For Rb4CuSb2Cl12, the band gap is approximately 0.9 eV.

E_g(Cu2CeSe3) = 0.22 eV.

The band gap of Cu3Sn is 0 eV, as it is metallic.

E_g(CuTe2Cl) = 1.2 eV.

With a band gap of 4.17 eV, CuN3 is a wide-gap material.

LaNi2Cu3 is a metallic conductor, and has no band gap.